Lanthanum platinum borocarbide (LaPt₂B₂C) has a gap of 0 eV. It is a metal. For cesium hexaiodoplatinate, the gap is 1.3 eV. PuPt₃ is a metallic conductor, and has no gap. Cu₃Pt is a metal (Eg = 0 eV). LaPt₂Si₂ is a metallic conductor, and has no gap. PrSF is known to have a gap of around 2.6 eV.